SiSe₂ is characterized by a band gap of approximately 2.4 eV.

Mg2Ge0.4Si0.6 possesses a band gap of 0.75 eV.